Table 3. Bandgap of some solids
Material	Eg (eV)
MoO3	3.0
NaBiMo1.5W0.5O8	3.13